Some typical values of the band gap are 0 eV for CeAu2Si2 and 2.5 eV for RbAu(IO3)4.